Barium fluoride (BaF₂) is an insulator whose bandgap is about 10.59 eV. Consider Ba1.8H2.6I, which has a bandgap of about 3.1 eV. Take the bandgap of Ba₂TbBiO₆ to be 0.92 eV. For BaOs₄P₁₂, the bandgap is zero. Consider BaV₂SeO₈, which has a bandgap of around 2.13 eV. BaCuSeF's bandgap is 3.0 eV.